Measured properties

Q: What magnetic order has been measured for Cr2AlC (P63/mmc, down to 2 K, by magnetic susceptibility)?
A: none.

Task: give the experimental result for NiAs (P63/mmc).
Answer: magnetic order none

Task: give the experimental result for C3Cr2Ho2 (C2/m, of the Ho moments, with commensurate and incommensurate orders coexisting, at 1.6 K, by neutron diffraction, on a powder, for Ho).
Answer: magnetic order antiferromagnetic

Q: What magnetic order has been measured for Ba(FeSb3)4 (Im-3, down to 2 K, by magnetisation measurements, on a polycrystal)?
A: none.

Task: give the experimental result for BaDy2O4 (Pnma, in up-up-down-down chains, at 0.07 K, by neutron diffraction, on a powder).
Answer: magnetic order antiferromagnetic

Q: What magnetic order has been measured for Mn4Nb2O9 (P-3c1, down to 3 K, by magnetometry, on a single crystal)?
A: antiferromagnetic.

Task: give the experimental result for LiAg3(IrO3)2 (C2/m, incommensurate with the lattice, at 52 mK, by muon spin relaxation, on a powder).
Answer: magnetic order antiferromagnetic

Q: What magnetic order has been measured for Pb0.5Bi0.5Ti0.5Co0.5O3 (P4mm, tetragonal perovskite, 5 K)?
A: antiferromagnetic.

Task: give the experimental result for CoGdSi (P4/nmm, of the Gd moments, by magnetic susceptibility, on a powder, at low temperature, for Gd).
Answer: magnetic order antiferromagnetic

Task: give the experimental result for Nd2CuO4 (I4/mmm, tetragonal T' structure).
Answer: magnetic order antiferromagnetic

Q: What magnetic order has been measured for Pr2MgIrO6 (P21/c, of the Ir moments, down to 2 K, by magnetic susceptibility, on a polycrystal, for Ir)?
A: antiferromagnetic.

Q: What magnetic order has been measured for Er(FeGe)2 (I4/mmm, of the Er moments, down to 1.8 K, by magnetisation and heat capacity, on a single crystal, for Er)?
A: antiferromagnetic.

Q: What magnetic order has been measured for Ni3(PO4)2 (P21/c, at low temperature)?
A: antiferromagnetic.

Task: give the experimental result for Sr3Ir2O7 (Ccce, bilayer Ruddlesden-Popper perovskite).
Answer: magnetic order antiferromagnetic

Task: give the experimental result for Ce2MnN3 (Immm, a Pauli paramagnet, from the magnetic susceptibility).
Answer: magnetic order none

Q: What magnetic order has been measured for MnGeO3 (R-3, with neighbouring spins antiparallel within each layer, by neutron diffraction, on a powder)?
A: antiferromagnetic.

Q: What magnetic order has been measured for La2Mn2Se2O3 (I4/mmm, in a G-type pattern, at 6 K, by neutron powder diffraction)?
A: antiferromagnetic.

Q: What magnetic order has been measured for La0.75Sr0.25CoO3 (R-3c, rhombohedral perovskite)?
A: ferromagnetic.

Task: give the experimental result for CuI2O6 (P21, at 1.6 K, by neutron diffraction, on a powder).
Answer: magnetic order antiferromagnetic

Q: What magnetic order has been measured for Sr2FeO4 (I4/mmm, an elliptical cycloid with k = (0.137, 0.137, 0), at 1.8 K, by neutron diffraction, on a powder)?
A: antiferromagnetic.

Task: give the experimental result for Dy4InNi2Ge4 (C2/m, of the Dy moments, for Dy).
Answer: magnetic order antiferromagnetic

Q: What magnetic order has been measured for GdB6 (Pm-3m, at low temperature)?
A: antiferromagnetic.

Task: give the experimental result for O7Ru2Yb2 (Fd-3m, in a Γ5 pattern of both Ru and Yb, at 1.4 K, by neutron diffraction, on a powder).
Answer: magnetic order antiferromagnetic

Q: What magnetic order has been measured for CaFeAsF (Cmme, powder, orthorhombic Cmma)?
A: antiferromagnetic.

Q: What magnetic order has been measured for Mn3IrSi (P213, at 5 K, by neutron diffraction, on a powder, with moments at nearly 120° to each other)?
A: antiferromagnetic.

Q: What magnetic order has been measured for NdCrO3 (Pnma, of the Cr moments, in a G-type pattern, at 1.6 K, by neutron diffraction, on a sintered pellet, for Cr)?
A: antiferromagnetic.

Q: What magnetic order has been measured for NaMnF4 (P21/c, in a collinear pattern, down to 4 K, by neutron diffraction, on a powder)?
A: antiferromagnetic.

Q: What magnetic order has been measured for YFe2Ge2 (I4/mmm, down to 2 K, by neutron scattering, on single crystals)?
A: none.

Task: give the experimental result for Eu3In2P4 (Pnnm, down to 2 K, by magnetic susceptibility, on a single crystal).
Answer: magnetic order antiferromagnetic

Task: give the experimental result for KRuO4 (I41/a, in a Néel pattern, at low temperature).
Answer: magnetic order antiferromagnetic

Task: give the experimental result for NdPd3S4 (Pm-3n, down to 0.4 K, from heat capacity and magnetic susceptibility).
Answer: magnetic order antiferromagnetic

Q: What magnetic order has been measured for AgCuVO4 (Pnma, of the Cu moments, by heat capacity and spin resonance, on a polycrystal, at low temperature, for Cu)?
A: antiferromagnetic.